The valence and conduction bands of Nd2SO2 are separated by 4.28 eV. The bandgap in Si4Al2O2N6 amounts to 6.2 eV. For K0.3MoO3, $E_g$ = 0.15 eV. Take the bandgap of Zn2Mo3O8 to be about 1.9 eV. With a bandgap of 4.85 eV, Ga2O3 (β) is a wide-gap material. How wide is the bandgap in Pr2TeO6? It's 3.7 eV.